Task: give the experimental result for CeO2 (Fm-3m, film, (111) face).
Answer: ionisation energy 7.5 eV